Band gap
- Rb2Hg3Sn2S8: 2.4 eV
- SbSBr: 2.22 eV
- NaHfCuS3: 1.5 eV
- Tl2Sn(AsS3)2: 1.68 eV
- Ca2SnS4: 2.32 eV
- CsInSn2S6: 2.47 eV
- Al2S3: 4.1 eV
- SrCdSnS4: 2.05 eV
- EuS: 1.65 eV
- Cu2CdSiS4: 2.45 eV